The band gap is 1.5 eV for NaHfCuS₃, 1.88 eV for Cu2CdGeS3.2Se0.8, 2.8 eV for Cu₂SrGeS₄, 3.47 eV for Cu₆Ge₆O₁₈, 1.4 eV for CuTeBr and 2.4 eV for Cu(OH)Cl.